Si (Fd-3m, 300 K) by measurement -> elastic constant C11 165.8 GPa
AlPO4 (P3221) by measurement -> elastic constant C11 64.9 GPa